{"formula": "Al2O3 (R-3c): Solubility limit of Ti2O3 (Ti3+ on Al sites) in corundum Al2O3 at 1600 °C and an oxygen pressure of 1e-16 atm, in equilibrium with the Ti2O3-rich solid solution", "source": "experimental", "value [mol% Ti2O3]": 4.57}